How wide is the gap in zinc germanium nitride? It's around 3.3 eV.

Lutetium mononitride (LuN) (E_g = 1.6 eV) is a semiconductor.

The valence and conduction bands of Ge0.969Ga0.026Mo0.005O2 are separated by around 4.6 eV.

What is the gap of InMo3Se3? It has none, as it is a metal.

DyMo6S8 is a metal (E_g = 0 eV).

What is the gap of AgLu(MoO4)2? It is 3.08 eV.